Ca3GeO has a band gap of 0.8 eV. The band gap of CaBi2 is 0 eV, as it is metallic.